Laboratory data

Task: give the experimental result for Ca2SiO4 (P21/c, 298.15 K).
Answer: heat capacity 128.6 J/(mol K)